CuIr₂S₄ is characterized by a band gap of around 0.15 eV. What is the band gap of Cu₂MnAl? It has none, as it is a metal. Cu₃AsS₃ is a semiconductor. Its band gap is 1.0 eV. The valence and conduction bands of CuInS0.4Se1.6 are separated by about 0.99 eV.